Values from experiment

- Cs2MoCl6 (Fm-3m, 293 K): unit cell (lab-measured) a = 10.212 Å
- CoRuMnSi (Fm-3m): unit cell (lab-measured) a = 5.786 Å
- NaFeS2 (I222): unit cell (lab-measured) a = 5.4 Å, b = 6.25 Å, c = 10.83 Å, 22.84 Å³ per atom
- Sr3GdRhO6 (R-3c, powder): unit cell (lab-measured) a = 9.784 Å, c = 11.42 Å
- Yb2Te5O13 (P-1): unit cell (lab-measured) 15.00 Å³ per atom
- Sr(BO2)2 (Pbcn): unit cell (lab-measured) c = 6.589 Å
- KErO2 (R-3m): unit cell (lab-measured) a = 3.43 Å, c = 18.58 Å
- MoTe2 (Pmn21, orthorhombic Td, Pmn2_1 setting, 12 K): unit cell (lab-measured) a = 3.464 Å, b = 6.315 Å, c = 13.884 Å
- Zr2SN2 (P63/mmc, powder): unit cell (lab-measured) a = 3.602 Å, c = 12.817 Å
- C5H8O5N2 (P-1, 294 K): unit cell (lab-measured) 8.94 Å³ per atom
- LuPd2Sn (Fm-3m, polycrystal): unit cell (lab-measured) a = 6.64 Å
- GdBe2B5O11 (Pna21, 293 K): unit cell (lab-measured) a = 25.784 Å, b = 4.345 Å, c = 6.689 Å, 9.86 Å³ per atom
- PbI2 (P3m1): unit cell (lab-measured) a = 4.557 Å, c = 20.937 Å, 41.84 Å³ per atom
- LaYbS3 (Cmcm): unit cell (lab-measured) a = 3.924 Å, b = 12.632 Å, c = 9.514 Å, 23.58 Å³ per atom
- Zn0.922Mg0.078O (P63mc): unit cell (lab-measured) a = 3.249 Å, c = 5.2 Å
- Ni3S4 (Fd-3m, powder): unit cell (lab-measured) a = 9.489 Å
- Ni1.4Rh0.6P (P-62m): unit cell (lab-measured) a = 5.97 Å, c = 3.45 Å
- FeTe (P63/mmc): unit cell (lab-measured) a = 3.8 Å, c = 5.651 Å, 17.67 Å³ per atom
- CoFe2O4 (Fd-3m): unit cell (lab-measured) a = 8.392 Å
- La4S3N2 (Pnnm): unit cell (lab-measured) a = 6.42 Å, b = 15.814 Å, c = 4.099 Å
- NpRu2 (Fd-3m): unit cell (lab-measured) a = 7.446 Å, 17.20 Å³ per atom
- UTl3 (Pm-3m): unit cell (lab-measured) a = 4.674 Å
- Ti0.974Zr0.102Al0.924 (P4/mmm): unit cell (lab-measured) c = 4.09 Å
- URuGa (P-62m): unit cell (lab-measured) a = 7.115 Å
- AuSO4 (Pbca): unit cell (lab-measured) a = 8.249 Å, b = 10.011 Å, c = 8.549 Å, 14.71 Å³ per atom
- La1.6Y0.4Zr2O7 (Fd-3m): unit cell (lab-measured) a = 10.748 Å
- H16PbC6I4N2 (P21/c, 173 K): unit cell (lab-measured) 15.28 Å³ per atom
- Ge3Bi2Te6 (R3m, powder): unit cell (lab-measured) c = 62.634 Å
- Cs4Sn2Au7 (R-3m): unit cell (lab-measured) a = 6.844 Å, c = 29.233 Å
- MgB1.81C0.19 (P6/mmm): unit cell (lab-measured) a = 3.054 Å, c = 3.518 Å
- LaAl2BRu2 (P4/mmm, 295 K): unit cell (lab-measured) a = 4.21 Å, c = 5.661 Å, 16.73 Å³ per atom
- Mg1.4Ni0.6SiO4 (Pnma, 295 K): unit cell (lab-measured) b = 5.957 Å